The forbidden gap of AsPd5 is 0 eV, as it is metallic. For Ca5As2(NH)2, E_g = 2.01 eV. Ca2CdAs2 is a semiconductor whose forbidden gap is approximately 1.0 eV. Ca4Al2O6Fe2As2 has no forbidden gap: it is a metal.